Sr₂SnS₃F₂ is a wide-gap material whose gap is 3.06 eV.

EuErCuS₃ is a semiconductor. Its gap is about 1.93 eV.

Cu₂HgGeS₄ is characterized by a gap of around 1.6 eV.

The conduction band of Sr₂SnS₅ lies about 2.38 eV above its valence band.

The gap in Mn₂Ga₂S₅ amounts to about 1.58 eV.

RuS1.90 is a semiconductor whose gap is approximately 1.25 eV.